What is the band gap of LaORuP? It has none, as it is a metal. The conduction band of BiRhO3 lies around 1.3 eV above its valence band. E_g(LaGaO3) = 4.4 eV. It takes around 1.6 eV to lift an electron across the band gap of Tl2Mn2O7. The band gap in CsBa2Nb3O10 amounts to 3.25 eV. CsB3O5 is an insulator with a band gap of approximately 7.42 eV. E_g(Gd4O4Se3) = 1.46 eV. Sr2Ta2O7 has a 4.6 eV band gap. For Ba3Y4O9, E_g = 5.59 eV. The valence and conduction bands of CeVO4 are separated by approximately 1.8 eV.